Measured properties

According to lab measurements, InAgO2 (R-3m, 3-layer polytype, powder, diffuse reflectance) has a band gap of 2.1 eV.

In the laboratory, Sr2GaSbO6 (I4/m, powder, B-site ordered tetragonal double perovskite, diffuse reflectance, 300 K) shows a band gap of 3.83 eV.

According to lab measurements, EuAgSeF (P4/nmm, powder, diffuse reflectance spectroscopy) has a band gap of 2.11 eV.

In the laboratory, Mg1.95Na0.01Zn1Sb2 (P-3m1, FTIR optical absorption edge, 295 K) shows a band gap of 0.29 eV.

According to lab measurements, Se (P3121, hexagonal selenium, quoted experimental value) has a band gap of 1.8 eV.

According to lab measurements, ZnIn2S4 (P63mc, nanostructure, hexagonal, UV-vis diffuse reflectance) has a band gap of 2.35 eV.

According to lab measurements, CdSnO3 (Pnma, powder) has a band gap of 3.0 eV.

According to lab measurements, Zn(InS2)2 (R3m, nanostructure, 40 layers, micro-absorption edge) has a band gap of 2.88 eV.

According to lab measurements, Ga2HgS4 (I-4, extrapolated to 0 K, by photoluminescence excitation, on a single crystal) has a band gap of 3.0 eV.

In the laboratory, Ni0.98Li0.02O (Fm-3m, doped, rock salt, UV-visible transmittance) shows a band gap of 3.21 eV.

In the laboratory, CsGeI3 (R3m, band-edge photoluminescence peak, 300 K) shows a band gap of 1.74 eV.

According to lab measurements, CsAl0.33W1.67O6 (Fd-3m, diffuse reflectance) has a band gap of 3.5 eV.

In the laboratory, BaCu2GeS4 (P3121, UV-vis diffuse reflectance) shows a band gap of 2.49 eV.

According to lab measurements, SnAlBO4 (Pnma, powder, UV/Vis diffuse reflectance) has a band gap of 3.69 eV.

In the laboratory, NaGe3P3 (Pmc21, powder, diffuse reflectance) shows a band gap of 2.06 eV.

In the laboratory, ZnO2 (Pa-3, nanostructure, optical measurement) shows a band gap of 4.5 eV.

In the laboratory, CdSiP2 (I-42d, chalcopyrite) shows a band gap of 2.15 eV.

In the laboratory, Ag2GeS3 (Cmc21, powder, UV-vis diffuse reflectance) shows a band gap of 2.04 eV.

According to lab measurements, TiSiRu2 (Fm-3m, polycrystal, two-parabolic-band fit to the measured Seebeck coefficient against temperature) has a band gap of 0.24 eV.

In the laboratory, Mg0.19Zn0.76Ga0.05O (P63mc, doped, wurtzite, UV-Vis transmittance and reflectance, 300 K) shows a band gap of 3.59 eV.

In the laboratory, Sr2ScO3CuS (P4/nmm, powder, diffuse reflectance) shows a band gap of 3.17 eV.

According to lab measurements, Hg2GeSe4 (I-4, powder, UV-vis diffuse reflectance) has a band gap of 1.17 eV.

In the laboratory, Al0.9In1.1Se3 (P61, optical absorption edge) shows a band gap of 2.3 eV.

According to lab measurements, NiO (Fm-3m, powder, diffuse reflectance) has a band gap of 3.86 eV.

According to lab measurements, CsLi0.2W1.8O6 (Fd-3m, diffuse reflectance) has a band gap of 3.5 eV.

According to lab measurements, Sr2MnGe2S6O (P-421m, powder, diffuse reflectance) has a band gap of 3.2 eV.

According to lab measurements, ZnCu2SnSe4 (I-4, film) has a band gap of 1.07 eV.

In the laboratory, GaN0.99966C0.00034 (F-43m, film, photoluminescence excitation edge, 10 K) shows a band gap of 3.31 eV.

According to lab measurements, Ga0.995B0.005Se (P-6m2, optical absorption, 300 K) has a band gap of 1.96 eV.

In the laboratory, PrMnO3 (Pnma, film, 100 nm, optical absorption edge, 300 K) shows a band gap of 1.25 eV.

In the laboratory, Sr1.94Ca0.06NiWO6 (I4/m, doped, tetragonal double perovskite, UV-vis diffuse reflectance, 300 K) shows a band gap of 3.13 eV.

In the laboratory, Zn2Mo3O8 (P63mc, polar hexagonal A2Mo3O8 (kamiokite type), optical transmittance) shows a band gap of 1.75 eV.